Bi₁₂GeO₂₀ has a bandgap of approximately 3.25 eV.

BiRu is a metal (E_g = 0 eV).

Bi2Te1.5S1.5 is a narrow-gap material with a bandgap of around 0.2 eV.

E_g(Cs3Sb1.48Bi0.52Cl9) = 2.83 eV.

ZnBi₂O₆ has a bandgap of about 1.8 eV.

KBiFe₂O₅ is known to have a bandgap of 1.6 eV.